| Material | Gap (eV) |
|---|---|
| beryllium telluride | 2.8 |
| Tl4PbTe3 | 0.19 |
| CuTeI | 1.4 |
| Cu0.88Ag0.1InTe2 | 0.96 |
| tellurium trioxide | 3.25 |
| Cd0.97Be0.03Te | 1.61 |